What is the band gap of NaSnAs? It is around 0.65 eV. For tin selenohypodiphosphate (Sn₂P₂Se₆), the band gap is 1.73 eV. The band gap in BaSnS₂ amounts to 2.4 eV. E_g(K₂SnAs₂S₆) = 1.89 eV. KInSnS₄ has a wider band gap (2.3 eV) than Pb0.93Sn0.07Te (0.16 eV).